Measured properties

- Cs (Im-3m): Pressure at which bcc caesium (Cs-I) transforms to fcc (Cs-II) at room temperature, where the two have equal Gibbs energy; bcc is stable below it and fcc above: value (experimental) 23.7 kbar
- BaO (Fm-3m, 295 K): Upper end of the approximate pressure range (110 to 180 kbar) over which rocksalt BaO transforms reversibly at room temperature, ending in the tetragonal PH4I-type (P4/nmm) phase: value (experimental) 180 kbar